Experimental results

| compound | value [meV/kbar], experimental |
|---|---|
| GaAgSe2 (I-42d): Hydrostatic pressure coefficient dEg/dP of the direct band gap of chalcopyrite AgGaSe2, from the shift of the absorption edge (positive: the gap widens under pressure) | 5.3 |
| AlSb (F-43m): Pressure coefficient dEg/dP of the fundamental (indirect) band gap of zinc-blende AlSb under hydrostatic pressure, per kbar; negative means the gap narrows on compression | -4.2 |